For BiI, the band gap is approximately 0.14 eV. Another example is KBe2BO3F2, with a band gap of approximately 8.43 eV. Be13Eu has a band gap of 0 eV. It is a metal. For BeSe, E_g = 4.2 eV.